compound, source, value [J/(mol K)]
"NaNbO3 (Pm-3m, powder, 265 K): Entropy gained (approximate) when ferroelectric R3c NaNbO3 turns into the antiferroelectric Pbcm phase on heating at 265 K, S(Pbcm) minus S(R3c), per mole of NaNbO3", lab-measured, 0.7